The gap is 1.5 eV for copper iron tin sulfide, 1.4 eV for mercury thiochromite, 2.21 eV for K3Ta2S11, 3.87 eV for Na2SrSiS4, 1.56 eV for thallium antimony disulfide and 2.4 eV for Rb2Hg3Sn2S8.